AlGe2 has no band gap: it is a metal. Li3AlP2 is characterized by a band gap of 2.75 eV. Al2O3 (sapphire) has a band gap of around 9.0 eV. Zinc aluminum selenide (ZnAl2Se4) is a wide-gap material with a band gap of 3.5 eV. AlNb2 is a metal (Eg = 0 eV). Al2Sc is a metal, with no band gap. The band gap of lanthanum aluminum germanide (LaAlGe) is 0 eV, as it is metallic. For TiNi2Al, the band gap is zero. LiCAF (LiCaAlF6) has a 12.65 eV band gap. The accepted value for the band gap of Al5C3N is about 2.2 eV.